For Hg₃Bi₂S₂Cl₈, E_g = 3.26 eV. CsPb2Cl0.93Br4.07 exhibits a bandgap of 3.88 eV. How wide is the bandgap in Hg₄BiS₂Cl₅? It's around 2.52 eV. Caesium chloride (CsCl) has a 8.3 eV bandgap.